{"formula": "CaFeSi2O6 (C2/c, monoclinic clinopyroxene, 300 K)", "source": "experimental", "unit cell": "b = 9.021 Å"}